Experimental results

[experimental] BaF2 (Fm-3m): Piezo-optic constant q44 at 632.8 nm: the change in inverse optical permittivity (1/n^2) along a [111] uniaxial stress minus that across it, per unit stress, tension positive. Positive means that tension along [111] lowers the index along the axis relative to the transverse one: n_par - n_perp = -(n^3/2) q44 stress: value = 0.95 1e-12 Pa^-1